The band gap of rubidium hexachlorostannate (Rb₂SnCl₆) is approximately 4.42 eV. Another example is CuSnCrS₄, with a band gap of approximately 0.9 eV. For Sn1.03Te, E_g = 0.21 eV. CuAgZnSnS₄ has a band gap of about 1.4 eV. The accepted value for the band gap of Ba₃SnSb₂Se₈ is around 0.97 eV. Tl₂Sn₂S₅ is a semiconductor whose band gap is 1.17 eV.